In the laboratory, NiO (Fm-3m) shows a bulk modulus of 185 GPa.
According to lab measurements, CaMg(SiO3)2 (C2/c) has a bulk modulus of 115 GPa.
In the laboratory, SrZrO3 (Pnma, powder) shows a bulk modulus of 157 GPa.
According to lab measurements, HgTe (F-43m) has a bulk modulus of 42 GPa.
In the laboratory, Mg2TiO4 (Fd-3m, cubic inverse spinel) shows a bulk modulus of 152 GPa.
According to lab measurements, GaP (F-43m, 300 K) has a bulk modulus of 88 GPa.
In the laboratory, MgMn2O4 (I41/amd, powder, tetragonal spinel) shows a bulk modulus of 156 GPa.
In the laboratory, BaH2I2O7 (C2/c, 295 K) shows a bulk modulus of 37 GPa.
According to lab measurements, ZnSiO3 (C2/c) has a bulk modulus of 74 GPa.
In the laboratory, Ti2CS (P63/mmc, powder) shows a bulk modulus of 191 GPa.
According to lab measurements, Cu (Fm-3m, fcc, 300 K) has a bulk modulus of 137 GPa.
In the laboratory, CuCr2O4 (I41/amd, powder, 300 K) shows a bulk modulus of 152 GPa.